Bandgap
- AlMo₃: 0 eV
- Mo₈Ga₄₁: 0 eV